Au2Pb has a band gap of 0 eV. It is a metal.

How wide is the band gap in PbTb2Te4? It's approximately 0.49 eV.